Measured properties

In the laboratory, TlSb0.9908Cr0.0092Te2 (R-3m, doped, rhombohedral, for Cr, 1.8 K) shows an ordered moment of 2.8 μB.
In the laboratory, Sr2Fe2S2OF2 (I4/mmm, powder, for Fe, 12 K) shows an ordered moment of 3.3 μB.
In the laboratory, TbCo4B (P6/mmm, for Tb) shows an ordered moment of 7.3 μB.
According to lab measurements, RbVCl3 (P63/mmc, extrapolated to 0 K, by neutron scattering, for V) has an ordered moment of 2.3 μB.
According to lab measurements, Mn2VGa (Fm-3m, with roughly 8% anti-site disorder, at 6 K, by neutron diffraction, for V) has an ordered moment of 0.7 μB.
According to lab measurements, Ba3Cu3Sc4O12 (I4/mcm, powder, tetragonal perovskite-derived 334 phase, for Cu, 2 K) has an ordered moment of 1 μB.
In the laboratory, Mn2Ga5 (P4/mbm, for Mn) shows an ordered moment of 1.8 μB.
According to lab measurements, DyMg2 (P63/mmc, powder, for Dy) has an ordered moment of 9.3 μB.
According to lab measurements, Sr2LuRuO6 (P21/c, powder, for Ru) has an ordered moment of 2.1 μB.
According to lab measurements, Ba2CoO2Cu2S2 (Immm, powder, for Co, 5 K) has an ordered moment of 4.5 μB.
In the laboratory, CsMn2P2 (I4/mmm, powder, for Mn, 3.5 K) shows an ordered moment of 2.9 μB.
According to lab measurements, LaFeNi4 (P6/mmm, for Fe, 20 K) has an ordered moment of 2.1 μB.